MnSb2Se4
Bandgap: 0.31 eV

Tl2Ge2Se5
Bandgap: 2.0 eV

NaSbSe2
Bandgap: 1.3 eV

YMo6Se8
Bandgap: 0 eV

CuAlGeSe4
Bandgap: 2.25 eV

In1.2Ga0.8HgSe4
Bandgap: 1.79 eV

CdLa2O2Se2
Bandgap: 3.3 eV

Hg4BiSe2Cl5
Bandgap: 2.53 eV

Tl2SnHgSe4
Bandgap: 1.26 eV

Ce4Se3O4
Bandgap: 1.69 eV